{"formula": "Cr2TeSe (P63/mmc)", "source": "measured", "unit cell": "a = 3.87 Å, c = 6.15 Å"}
{"formula": "KAgO (I-4)", "source": "measured", "unit cell": "a = 9.91 Å, c = 5.46 Å, 22.34 Å³ per atom"}
{"formula": "C4H10Cl2N10Zn (C2/c, 120 K)", "source": "measured", "unit cell": "a = 13.358 Å, b = 9.694 Å, c = 10.999 Å"}
{"formula": "CoPt (P4/mmm)", "source": "measured", "unit cell": "a = 2.691 Å, c = 3.684 Å, 13.34 Å³ per atom"}
{"formula": "LaSi (Pnma)", "source": "measured", "unit cell": "a = 8.392 Å, b = 3.999 Å, c = 6.062 Å"}
{"formula": "Ce3Pt4Ge6 (Pnma)", "source": "measured", "unit cell": "a = 26.183 Å, b = 4.413 Å, c = 8.823 Å"}
{"formula": "Ag0.65Bi0.45I2 (R-3m, powder, CdCl2-type rhombohedral, hexagonal setting, 300 K)", "source": "measured", "unit cell": "a = 4.356 Å, c = 20.877 Å"}
{"formula": "Fe2CrO4 (Fd-3m, 5 K)", "source": "measured", "unit cell": "a = 8.379 Å"}